Experimental results

Experiments find that Zn2.73Al0.18N2 (Ia-3, film) has a unit cell of a = 9.59 Å.